Hg₅In₂Te₈ exhibits a band gap of around 0.7 eV. What is the band gap of Ba₂ZnTeO₆? It is 3.52 eV. With a band gap of approximately 0.2 eV, Pb0.8Sn0.2Te is a narrow-gap material. LiGa0.55In0.45Te2 is characterized by a band gap of about 1.84 eV. CoTeO₄ (Eg = 2.42 eV) is a semiconductor. How wide is the band gap in Cu0.75Ag0.2InTe2? It's 0.93 eV.